How wide is the band gap in AgSbO3 (ilmenite)? It's around 2.4 eV.

E_g(CdGa2O4) = 3.5 eV.

Nb5OPt3 has a band gap of 0 eV. It is a metal.

The conduction band of BiB2O4(OH) lies 4.28 eV above its valence band.

The accepted value for the band gap of Ca3V2O8 is around 3.55 eV.

With a band gap of about 2.0 eV, BiO2 is a semiconductor.